Ti0.875V0.125O2 is a semiconductor with a band gap of 2.59 eV. The band gap is 3.44 eV in dizinc titanate (Zn2TiO4), against 3.1 eV in Ba0.6Sr0.4TiO3. Bismuth tetratitanate's band gap is approximately 3.24 eV. K0.8Ti1.73Li0.27O4's band gap is about 3.79 eV. For Ir5Th, the band gap is zero.